Sn3N4 possesses a gap of around 1.55 eV. The gap of HfN is 0 eV, as it is metallic.